MnS₂ ($E_g$ = 2.0 eV) is a semiconductor.

LuMnO₃ exhibits a band gap of approximately 1.1 eV.

Mg₂In is a metal, with no band gap.

Take the band gap of MgTe to be around 3.5 eV.